Going from titanium oxybromide to K2La2Ti3O10, the forbidden gap rises from 1.65 eV to 3.6 eV. Titanium diselenide (TiSe2) is a narrow-gap material whose forbidden gap is around 0.08 eV. Titanium(IV) telluride has a forbidden gap of 0 eV. It is a metal. Mo2Ti2AlC3 is metallic, so its forbidden gap is 0 eV. Barium titanium sulfide's forbidden gap is around 0.3 eV. The accepted value for the forbidden gap of cesium titanium iodide is about 1.02 eV. Sr0.95La0.05TiO3 has a 3.02 eV forbidden gap. Ca0.98Mg0.02TiO3's forbidden gap is 3.44 eV. The conduction band of Cs2TiBr2I4 lies about 1.04 eV above its valence band.